Table 3. Band gap of some solids
Material	$E_g$ (eV)
GeSbBiTe₄	0.2
NaTePO₅	3.83
LaTe₃	0
ThS	0